For Ga2Se1.2Te1.8, E_g = 1.3 eV.

The band gap is 2.63 eV in AgGaSiSe4, against 1.16 eV in germanium selenide.

Lu2EuSe4 has a band gap of 1.7 eV.

Bismuth selenoiodide is a semiconductor with a band gap of 1.32 eV.

LiEuPSe4 is a semiconductor with a band gap of 2.0 eV.